Reported measurements

Mn5Si0.4P0.6B2 (I4/mcm, 295 K) was studied experimentally, and its unit cell equals a = 5.563 Å, c = 10.46 Å. As measured, Sr10P6SO24 (P-3) is found to have a unit cell of a = 9.808 Å, c = 7.209 Å, 14.65 Å³ per atom. Y0.98Eu0.02V0.75As0.25O4 (I41/amd, 298 K) was studied experimentally, and its unit cell equals a = 7.102 Å, c = 6.293 Å. TlH9PtC6N6 (P21/c, 90 K) was studied experimentally, and its unit cell equals 11.43 Å³ per atom. NaInW2O8 (P2/c) was studied experimentally, and its unit cell equals 12.27 Å³ per atom. C2H5O2N (P32, 173 K) was studied experimentally, and its unit cell equals a = 7.017 Å, c = 5.485 Å, 7.80 Å³ per atom. As measured, Cs2KMoF6 (Fm-3m, powder) is found to have a unit cell of a = 9.21 Å. As measured, YMnO3 (P63cm) is found to have a unit cell of a = 6.139 Å, c = 11.426 Å. H4C6BrClO (I41/a, 200 K) was studied experimentally, and its unit cell equals a = 26.465 Å, c = 3.902 Å, 13.14 Å³ per atom. As measured, ZnFe2O4 (Fd-3m) is found to have a unit cell of a = 8.416 Å, 10.64 Å³ per atom. As measured, Ce2Si3Ni (P6/mmm) is found to have a unit cell of a = 4.045 Å. AgVOAsO4 (P21/c, powder, monoclinic) was studied experimentally, and its unit cell equals a = 6.712 Å, b = 8.849 Å, c = 7.285 Å. As measured, FeV2S4 (C2/m) is found to have a unit cell of c = 5.868 Å. As measured, CaAs2H4O8 (P-1) is found to have a unit cell of 10.99 Å³ per atom. As measured, C5H9O3N2F (P212121, 143 K) is found to have a unit cell of a = 4.986 Å, b = 9.162 Å, c = 16.117 Å, 9.20 Å³ per atom. As measured, Th2Al (I4/mcm) is found to have a unit cell of c = 5.862 Å. As measured, MgSb2O6 (P-31m, powder) is found to have a unit cell of a = 5.116 Å, c = 4.538 Å. As measured, RhSeCl (P63mc) is found to have a unit cell of a = 3.488 Å, c = 11.579 Å. YbBiPt (F-43m, powder) was studied experimentally, and its unit cell equals a = 6.584 Å. As measured, RbNa2Si17 (Fd-3m) is found to have a unit cell of a = 14.74 Å, 20.02 Å³ per atom. BaFe12O19 (P63/mmc) was studied experimentally, and its unit cell equals a = 5.8 Å, c = 23.18 Å, 10.55 Å³ per atom. CsOsC3Cl3O3 (P21/c) was studied experimentally, and its unit cell equals 22.81 Å³ per atom. CaAgAs (P-62m, powder) was studied experimentally, and its unit cell equals a = 7.208 Å, c = 4.27 Å. As measured, Mg2Ni0.6Co0.4 (P6222) is found to have a unit cell of a = 5.22 Å, c = 13.312 Å. As measured, TbB4 (P4/mbm) is found to have a unit cell of a = 7.12 Å, c = 4.042 Å. Na3V2(PO4)2F3 (Cmc21, powder, low-temperature Na-ordered orthorhombic (A21am), A21am setting, 100 K) was studied experimentally, and its unit cell equals a = 9.019 Å, b = 27.138 Å, c = 10.733 Å. As measured, GdCo2 (Fd-3m) is found to have a unit cell of a = 7.24 Å. NaFeP2O7 (P21/c, 300 K) was studied experimentally, and its unit cell equals 11.52 Å³ per atom. As measured, C10H4Fe2O7S (P-1, 298 K) is found to have a unit cell of 14.11 Å³ per atom. As measured, RbCeS2 (R-3m, powder) is found to have a unit cell of a = 4.246 Å, c = 22.8 Å. As measured, ThPS (P4/nmm, 295 K) is found to have a unit cell of a = 3.986 Å, c = 8.178 Å. As measured, PrInAu (P-62m) is found to have a unit cell of a = 7.7 Å, c = 4.195 Å, 23.93 Å³ per atom.